Experimental results

In2Ge2O7 (C2/m): Solid-solution limit of Zn in In2Ge2O7: the largest x in In2-xZnxGe2O7-0.5x, where Zn replaces In (not Ge) and oxygen vacancies compensate the charge by measurement -> value 0.2 Zn atoms per formula unit